Co3Si has no band gap: it is a metal.

Take the band gap of Mn15Si26 to be 0.7 eV.

Re3Si5Y2 has a band gap of 0 eV. It is a metal.

The band gap of Ce3Br(SiS4)2 is around 2.82 eV.

The band gap is 2.5 eV in Al4SiC4, against 2.4 eV in Y6Si2.5S14.